Values from experiment

When MnC2N10H8 (P21, 173 K) is measured, the unit cell is 10.6 Å³ per atom.
When LiFe6Ge6 (P6/mmm) is measured, the unit cell is a = 8.74 Å, c = 8.03 Å, 13.6 Å³ per atom.
Researchers measured BaNi2As2 (I4/mmm) and found that its unit cell is a = 4.14 Å, c = 11.63 Å.
Researchers measured BaRh4Sb10Sn2 (Im-3, filled skutterudite, 300 K) and found that its unit cell is a = 9.31 Å.
When CsFeI4 (P21/c) is measured, the unit cell is a = 7.28 Å, b = 17.96 Å, c = 8.25 Å.
When InP3O9 (Cc) is measured, the unit cell is 13.1 Å³ per atom.
When BaNi2As2 (I4/mmm, 250 K) is measured, the unit cell is a = 4.14 Å, c = 11.66 Å.
Researchers measured BaNaAlS3 (Pnma, 296 K) and found that its unit cell is a = 19.59 Å, b = 8.84 Å, c = 6.87 Å, 24.8 Å³ per atom.
Researchers measured NdNi0.72Bi2.14 (P4/nmm, 295 K) and found that its unit cell is a = 4.52 Å, c = 9.53 Å.
Researchers measured Sr5B3ClO9 (C2221) and found that its unit cell is a = 10 Å, b = 14.2 Å, c = 7.42 Å, 14.6 Å³ per atom.
When C6H16N2AgBiBr6 (P-3m1, powder, trigonal, 1D rods of face-sharing octahedra) is measured, the unit cell is a = 8.62 Å, c = 7.24 Å.
When Ho6WO12 (R-3) is measured, the unit cell is a = 9.76 Å, c = 9.31 Å, 13.5 Å³ per atom.
When FeSe (P4/nmm, monolayer, tetragonal PbO-type) is measured, the unit cell is a = 3.77 Å.
When CaSO4 (C222) is measured, the unit cell is a = 6.97 Å, b = 12.08 Å, c = 6.3 Å, 14.7 Å³ per atom.
Researchers measured La0.2Ba0.8TiO3 (Pm-3m) and found that its unit cell is a = 3.98 Å.
Researchers measured CaFe2O4 (Pnma, orthorhombic CaFe2O4 type, Pnma setting) and found that its unit cell is a = 9.23 Å, b = 3.02 Å, c = 10.69 Å.